Experimental results

[lab-measured] SrZn2P2 (P-3m1, powder, diffuse reflectance): band gap = 1.7 eV
[lab-measured] GeBi2Te4 (R-3m, photon-energy-dependent ARPES, 10 K): band gap = 0.18 eV
[lab-measured] NaGdS2 (R-3m, band edge in photoluminescence excitation): band gap = 3.76 eV
[lab-measured] Al0.255Ga0.255In0.49P (F-43m, photoluminescence, 15 K): band gap = 2.26 eV
[lab-measured] Ti0.96Fe0.04O2 (P42/mnm, nanostructure, UV-vis diffuse reflectance): band gap = 2.77 eV
[lab-measured] Si (Fd-3m, diamond cubic, photoluminescence, 0 K): band gap = 1.17 eV
[lab-measured] Bi2MoO6 (Pca21, nanostructure, orthorhombic, UV-Vis diffuse reflectance): band gap = 2.58 eV
[lab-measured] SrSiN2 (P21/c, powder, diffuse reflectance): band gap = 4.2 eV
[lab-measured] IrS2 (Pnma, powder, optical absorption, 300 K): band gap = 0.9 eV
[lab-measured] Sb2Se3 (Pnma, film, orthorhombic, quasi-1D ribbons, external quantum efficiency): band gap = 1.3 eV
[lab-measured] Si (Fd-3m, diamond, photocurrent derivative spectroscopy, 296 K): band gap = 1.11 eV
[lab-measured] TlHgCl3 (Pnma, optical absorption edge, 292 K): band gap = 2.74 eV
[lab-measured] InAs0.37Sb0.63 (F-43m, zinc blende, magneto-infrared transmission with k.p fit, 5 K): band gap = 0.1 eV
[lab-measured] Sb2S0.03Se2.97 (Pnma, optical transmission): band gap = 1.12 eV
[lab-measured] BiClO (P4/nmm, nanostructure, diffuse reflectance): band gap = 3.54 eV
[lab-measured] ThO2 (Fm-3m, fluorite (cubic), spectroscopic ellipsometry): band gap = 5.4 eV
[lab-measured] WS2 (R3m, film, 1 layer, UPS and inverse photoemission): band gap = 2.56 eV
[lab-measured] PtO2 (P-3m1, film, optical): band gap = 1.3 eV
[lab-measured] Zn0.96Na0.04O (P63mc, film, optical transmission): band gap = 3.24 eV
[lab-measured] GaSe (P-6m2, 300 K): band gap = 2.0 eV
[lab-measured] CdGeAs2 (I-42d): band gap = 0.53 eV
[lab-measured] CaTaO2N (Pnma): band gap = 2.44 eV
[lab-measured] GeSe (Pnma, orthorhombic): band gap = 1.14 eV
[lab-measured] SrTiO3 (Pm-3m, perovskite): band gap = 3.3 eV
[lab-measured] BiOCl (P4/nmm, powder, tetragonal matlockite, UV-vis diffuse reflectance): band gap = 3.36 eV
[lab-measured] Zn0.92Cd0.08Se (F-43m, free-exciton photoluminescence at room temperature): band gap = 2.61 eV
[lab-measured] BaNbO2N (Pm-3m, optical absorption edge): band gap = 1.8 eV
[lab-measured] EuO (Fm-3m): band gap = 1.12 eV
[lab-measured] BaNbO2N (Pm-3m, diffuse reflectance): band gap = 1.79 eV
[lab-measured] PbTe0.55Se0.35S0.1 (Fm-3m): band gap = 0.32 eV
[lab-measured] Ca6Sb0.94Bi1.06N2 (Pm-3m, UV/Vis reflectance): band gap = 1.1 eV
[lab-measured] Sr3Ir2O7 (I4/mmm, scanning tunnelling spectroscopy): band gap = 0.13 eV